V6C5 is a metal ($E_g$ = 0 eV). HfV2 is a metal ($E_g$ = 0 eV). Consider NaV2O5, which has a band gap of 0.9 eV. The band gap in Mg3(VO4)2 amounts to approximately 3.85 eV.